Bi1.5Sb0.5YO4Cl is a semiconductor. Its gap is approximately 2.1 eV.

What is the gap of U₃Bi₄Ni₃? It is about 0.1 eV.